For B₂OsSc, the band gap is zero. ScV0.1P0.9O4 is known to have a band gap of 4.24 eV.